How wide is the band gap in Eu(CdSb)2? It's approximately 0.52 eV.

For europium, the band gap is zero.